For rubidium lanthanum tantalate, E_g = 3.88 eV. Thulium chromite (TmCrO3) is characterized by a bandgap of 3.29 eV. The conduction band of cerium niobate lies 3.25 eV above its valence band. How wide is the bandgap in calcium bismuth niobate? It's approximately 3.46 eV. The valence and conduction bands of tungstyl chloride are separated by 2.8 eV. BaZr0.96Fe0.04O3 (E_g = 3.4 eV) is a wide-gap material.